compound, source, unit cell
"DyCrWO6 (Pna21, powder, polar orthorhombic, ordered Cr/W, Pna2_1 setting, 300 K)", lab-measured, "a = 10.88 Å, b = 5.18 Å, c = 7.32 Å"